The band gap of AlNiU is 0 eV, as it is metallic. UAl3 has no band gap: it is a metal. UPd2Al3 has a band gap of 0 eV. It is a metal. FeGeU is a metal, with no band gap. UGe2 is a metallic conductor, and has no band gap. UPtGa is metallic, so its band gap is 0 eV.